Cd0.37Zn0.63Se
Band gap: 2.23 eV

Ba2BiInSe5
Band gap: 1.4 eV

Tl2Sn(AsSe3)2
Band gap: 1.08 eV

Pb0.91Ge0.09Se
Band gap: 0.28 eV

lanthanum(III) selenide (La2Se3)
Band gap: 2.3 eV

SnS1.74Se0.26
Band gap: 1.92 eV

ZnCd2Se3
Band gap: 1.99 eV

Cu7GeSe5I
Band gap: 1.37 eV

KSc(SeO3)2
Band gap: 5.4 eV

Ga4SnSe7
Band gap: 2.55 eV